It takes approximately 3.0 eV to lift an electron across the band gap of BaZr0.84Fe0.16O3.

BaMoO₄ is a wide-gap material. Its band gap is 4.43 eV.

The band gap is 3.17 eV in Sr₂NiWO₆, against 2.0 eV in BiOBr0.875I0.125.

The accepted value for the band gap of ScCuCa0.01O2 is 3.91 eV.

With a band gap of 4.6 eV, Sr₂SnO₄ is a wide-gap material.